Band gap
- Hg3Mg5: 0 eV
- Tl2Hg3Te4: 0.9 eV
- HgI: 2.37 eV
- Tl2Hg3Se4: 1.57 eV
- BaHgSnS4: 2.77 eV
- Ag6HgSiSe6: 1.0 eV